The forbidden gap is 3.27 eV in terbium chromite (TbCrO3), against 2.5 eV in Fe10Ti10O35.